Laboratory data

## BaLi2SnS4 (I-42m, powder)
Lab-measured results
band gap: 3.07 eV

## Sr2IrO4 (I41/acd, film, optical absorption edge, 295 K)
Lab-measured results
band gap: 0.15 eV